Table 2. Band-gap energy of some solids
Material	E_g (eV)
UCuSn	0
UB₁₂	0
UCoAl	0
UNi₂Ge₂	0
URh₂Ge₂	0
UPt₂Sn	0
U	0
UMn₂	0
UPt₅	0
UAu₂Al	0